| Crystal | Eg (eV) |
|---|---|
| Fe5Si3 | 0 |
| FeAgO2 | 1.82 |
| CrFeO3 | 1.67 |
| ferric iodate | 2.1 |